Measured properties

According to lab measurements, C8H9N2O (P-1, 296 K) has a unit cell of 9.10 Å³ per atom.
According to lab measurements, NaPH2O4 (P21/c) has a unit cell of 11.51 Å³ per atom.
In the laboratory, CsOsF6 (R-3, powder) shows a unit cell of c = 8.12 Å.
In the laboratory, Ca0.55Sr0.45Co1.92As2 (I4/mmm) shows a unit cell of a = 3.962 Å, c = 11.058 Å.
According to lab measurements, Sr3NbFe3Si2O14 (P321, powder, langasite, 300 K) has a unit cell of c = 5.131 Å.
According to lab measurements, Pr3AlN (Pm-3m, powder) has a unit cell of a = 4.971 Å.
According to lab measurements, Y2C2I2 (C2/m, powder, layered monoclinic C2/m, 300 K) has a unit cell of a = 7.217 Å, b = 3.881 Å, c = 10.435 Å.
In the laboratory, NaSbS2 (Fm-3m) shows a unit cell of a = 5.768 Å.